Rb₂Au₂I₆
Energy gap: 1.11 eV

Rb₃Na(MoO₄)₂
Energy gap: 4.84 eV